The forbidden gap is 1.98 eV for Ca₂CdP₂, 10.9 eV for rubidium calcium fluoride (RbCaF₃), 8.3 eV for dicalcium diphosphate (Ca₂P₂O₇) and 2.4 eV for calcium tantalum oxynitride.